Some typical values of the band-gap energy are 1.63 eV for BiSI, 1.47 eV for CsNiI3, 2.92 eV for Ce3I(SiS4)2 and 0 eV for Mo6Te6I2.